Values from experiment

compound	value (measured) [J/g]
MnAs (Pnma): Latent heat absorbed on heating (313-318 K, zero field) as ferromagnetic NiAs-type P63/mmc MnAs turns into paramagnetic MnP-type Pnma MnAs; positive means the Pnma phase is higher in enthalpy	7.13
Ti (Im-3m): Apparent enthalpy of the hcp (alpha) to bcc (beta) transformation of pure Ti near 1165 K: H(bcc) minus H(hcp), positive when bcc lies higher; lower end of the measured range of 89 to 93 J/g	89